LuPd2Sn (Fm-3m, ceramic, cubic L21 Heusler, calorimetric) by measurement -> Debye temperature 246 K
TiN (Fm-3m, elastic) by measurement -> Debye temperature 924 K